Values from experiment

composition & method & value [meV per mol% O] \\
\hline
ZnS (F-43m, powder, 300 K): Decrease of the band gap of zinc-blende ZnS per 1 mol% of O substituted for S (positive means the gap narrows), from the nearly linear red shift of the free-exciton cathodoluminescence band at 300 K, for about 0.1 to 1 mol% O & experiment & 75 \\